Laboratory data

CuI (F-43m) by measurement -> band gap 3.12 eV
SrLi2SiS4 (I-42m, powder, diffuse reflectance, 295 K) by measurement -> band gap 3.94 eV
Ba(BiO3)2 (P-31m, powder, diffuse reflectance, 295 K) by measurement -> band gap 2.6 eV
RbPAuSe3 (C2/m, powder, diffuse reflectance absorption edge, 295 K) by measurement -> band gap 1.95 eV
MoSe2 (P63/mmc, monolayer, localized electric force microscopy, 300 K) by measurement -> band gap 2.22 eV
CuInS1.2Se0.8 (I-42d, diffuse reflectance) by measurement -> band gap 1.16 eV
GaAs (F-43m, zincblende, earlier measurement quoted from literature, 297 K) by measurement -> band gap 1.42 eV
GaSe (P63/mmc, film, 2 layers, scanning tunnelling spectroscopy, 77 K) by measurement -> band gap 3.0 eV
AgAlTe2 (I-42d) by measurement -> band gap 2.35 eV
Zn0.9Mn0.1O (P63mc, film, UV-visible absorbance, 295 K) by measurement -> band gap 3.36 eV
ZrGeTe4 (Cmc21, photoresponse onset (FTIR)) by measurement -> band gap 0.5 eV
CrSBr (Pmmn, FeOCl-type layered, scanning tunnelling spectroscopy) by measurement -> band gap 1.54 eV
InCuSnS4 (Fd-3m, UV-vis-NIR spectroscopy) by measurement -> band gap 1.52 eV
CuGaS1Se1 (I-42d, film, UV-vis-NIR spectroscopy) by measurement -> band gap 2.11 eV
Sn0.971Cu0.029S2 (P-3m1, film, optical absorption) by measurement -> band gap 1.8 eV
AgSbTe2 (Fm-3m, infrared diffuse reflectance edge) by measurement -> band gap 0.38 eV
In2FeS4 (Fd-3m, optical transmission, 80 K) by measurement -> band gap 1.45 eV
BaSnO3 (Pm-3m, cubic perovskite, STEM-EELS, 300 K) by measurement -> band gap 2.97 eV
WSe2 (P63/mmc, monolayer, scanning tunnelling spectroscopy, 5 K) by measurement -> band gap 2.07 eV
BaPd(SeO3)2 (C2/c, powder, diffuse reflectance absorption edge) by measurement -> band gap 2.15 eV
GaHO2 (Pnma, film) by measurement -> band gap 5.27 eV
Zn0.1Cd0.9Te0.1S0.9 (P63mc, UV-vis diffuse reflectance edge) by measurement -> band gap 2.16 eV
GaAs0.66Sb0.34 (F-43m, nanostructure, zinc blende, micro-photoluminescence, 300 K) by measurement -> band gap 0.93 eV
Sb2Se3 (Pnma, film, orthorhombic stibnite-type, external quantum efficiency) by measurement -> band gap 1.25 eV